compound	Debye temperature (measured) [K]
SrMn2P2 (P-3m1, trigonal CaAl2Si2-type, calorimetric)	329
PbGa6Te10 (P3221, ceramic, 98% dense, alpha, trigonal filled beta-Mn type, elastic, 298 K)	167
Ta4Pd3Te16 (C2/m, monoclinic layered, calorimetric)	159
Na(SnAs)2 (R-3m, calorimetric)	218